| Material | E_g (eV) |
|---|---|
| Ga0.6In0.4As | 0.9 |
| magnesium silicon arsenide (MgSiAs₂) | 1.83 |
| NbSiAs | 0 |
| tetraarsenic tetrasulfide (As₄S₄) | 2.5 |
| CaAs₃ | 0.17 |
| RhAsSb | 0.4 |
| Li0.2Na0.8AsSe2 | 1.57 |
| OsAs₂ | 0.9 |
| CrAsRh | 0 |
| silver thioarsenite (Ag₃AsS₃) | 2.0 |